For Sr2F2Bi0.667S2, $E_g$ = 1.85 eV. For Nb3O7F, $E_g$ = 3.39 eV. LaSF is a semiconductor with an energy gap of around 2.8 eV. LaS0.513Se0.487F is a semiconductor. Its energy gap is approximately 2.35 eV. The valence and conduction bands of Eu3In2P4 are separated by 0.5 eV. $E_g$(Ba1.9Eu0.1MgSi2O7) = 6.89 eV. Consider EuNbO4, which has an energy gap of 4.73 eV. EuIr4In2Ge4 has an energy gap of around 0.26 eV. EuO exhibits an energy gap of 1.12 eV. The accepted value for the energy gap of EuCu2SnSe4 is 1.55 eV.